The gap in Eu3In2P4 amounts to 0.5 eV. Take the gap of Ga0.999Eu0.001N to be 3.39 eV. With a gap of around 1.12 eV, Eu(ZnAs)2 is a semiconductor. What is the gap of EuCuBi? It has none, as it is a metal. KEuSiS4 possesses a gap of 1.72 eV. The accepted value for the gap of Eu3Ag2Ge2Se8 is around 2.0 eV. The gap of Eu2SiO4 is approximately 2.5 eV. Take the gap of EuH2 to be around 1.85 eV. What is the gap of EuTe? It is 2.0 eV. The accepted value for the gap of Eu4O4Se3 is 1.26 eV.